Values from experiment

Ba0.936Ca0.064Si2 (Pnma, 295 K) | measured | unit cell a = 8.85 Å, b = 6.69 Å, c = 11.47 Å
Yb (Fm-3m) | measured | unit cell a = 5.49 Å, 41.3 Å³ per atom
Sr2ScNiPO3 (P4/nmm, polycrystal) | measured | unit cell a = 4.04 Å, c = 15.23 Å
BaHf0.176Zr0.824S3 (Pnma) | measured | unit cell a = 7.06 Å, b = 9.97 Å, c = 7.01 Å
C4H7O3N3 (P21/c, 173 K) | measured | unit cell 9.3 Å³ per atom
Cu2H5C2SN5O5 (P21/c, 293 K) | measured | unit cell 9.7 Å³ per atom
Pr4Ni3O10 (P21/c, 298 K) | measured | unit cell c = 5.38 Å
LaPtBN (P4/nmm) | measured | unit cell a = 3.82 Å
LuNiC2 (Amm2, 298 K) | measured | unit cell a = 3.45 Å, b = 4.48 Å, c = 5.99 Å
NbPSe (Immm) | measured | unit cell a = 3.46 Å, b = 4.82 Å, c = 12.33 Å, 17.1 Å³ per atom
YPO4 (I41/amd, powder, xenotime (zircon-type) tetragonal, 300 K) | measured | unit cell a = 6.88 Å, c = 6.02 Å
C4H4O5N6 (P21/c, 294 K) | measured | unit cell 9.8 Å³ per atom